Experimental results

EuB6 (Pm-3m, 20 K) was studied experimentally, and its plasma energy equals 0.41 eV.